The band gap is 1.6 eV for Nd2Se3, 1.45 eV for CuSe2Cl, 1.28 eV for Ge2SeS, 1.2 eV for ZrSe2, 1.15 eV for Ga2Se0.3Te2.7 and 0.3 eV for Bi2Te2Se.